The band gap of AlPt is 0 eV, as it is metallic. The accepted value for the band gap of LiCAF is about 12.65 eV. What is the band gap of Si2Al4O4N4? It is 5.0 eV. Al2SiO5 is an insulator. Its band gap is 9.4 eV. Take the band gap of Al0.44In0.56P to be 2.33 eV. The band gap of Zr4Al3 is 0 eV, as it is metallic. The band gap of Cu2MnAl is 0 eV, as it is metallic. With a band gap of 0.3 eV, Al2Ru is a narrow-gap material. CaMg2AlN3 has a band gap of 3.54 eV. The accepted value for the band gap of copper aluminium ditelluride is around 2.06 eV.